Gap
- CuAlBr3Cl: 4.39 eV
- Ba1.724H2.447Cl: 3.1 eV
- nickel(II) chloride (NiCl2): 4.7 eV
- rubidium germanium trichloride: 3.9 eV